Bandgap
- HfB2: 0 eV
- Nd2Hf2O7: 5.0 eV
- HfS1.81Te0.19: 0.88 eV
- BaHf0.45Zr0.55S3: 1.88 eV